NdHfO₂N exhibits a band gap of 3.4 eV.

Mg₂PN₃ is a wide-gap material with a band gap of 5.0 eV.

Zn0.76Ga0.24N0.24O0.76 is characterized by a band gap of 2.83 eV.

Chromium heminitride (Cr₂N) is a metal ($E_g$ = 0 eV).